The accepted value for the band gap of Ba3In2O5Cu2S0.5Se1.5 is 1.44 eV. $E_g$(Pb2VO2(SeO3)2Cl) = 2.41 eV.